For Ca3Pd4Bi8, the energy gap is zero. GePdYb has an energy gap of 0 eV. It is a metal. Pd2SnTm has an energy gap of 0 eV. It is a metal. Pb2Pd has no energy gap: it is a metal.